| formula | unit cell, lab-measured |
|---|---|
| H4RhC5N2ClO2 (P21/c, 180 K) | 13.30 Å³ per atom |
| LaAu4Cd2 (I4/mmm, powder) | a = 7.167 Å |
| NiMoP8 (P-31c) | a = 6.222 Å, c = 8.73 Å, 14.63 Å³ per atom |
| NbV (Im-3m) | a = 3.179 Å |
| YbRhIn4 (Pmma) | c = 7.431 Å |
| MoO3 (Pnma, powder) | a = 13.864 Å, b = 3.698 Å, c = 3.958 Å |
| La3Ni2B2N2.9 (I4/mmm, 300 K) | a = 3.719 Å, c = 20.522 Å |
| La2TiZnO6 (P21/c) | 12.33 Å³ per atom |
| Sr2H3NO6 (P-62m, 293 K) | a = 6.604 Å, c = 3.558 Å, 11.20 Å³ per atom |
| CoAsS (Pca21) | a = 5.592 Å, b = 5.587 Å, c = 5.567 Å, 14.49 Å³ per atom |
| RbCa2Ta3O10 (P4/mmm) | a = 3.857 Å, c = 15.044 Å, 13.99 Å³ per atom |
| C7H4 (R3c, 100 K) | a = 16.575 Å, c = 7.58 Å, 9.11 Å³ per atom |
| H11AuC6S3Cl2 (P212121, 173 K) | a = 8.44 Å, b = 9.092 Å, c = 14.985 Å, 12.50 Å³ per atom |
| CrH6SO7 (Cc) | 9.34 Å³ per atom |
| Li2Ga (Cmcm) | a = 4.562 Å, b = 9.542 Å, c = 4.364 Å, 15.83 Å³ per atom |
| RbBH4 (Fm-3m, powder, 295 K) | a = 7.029 Å |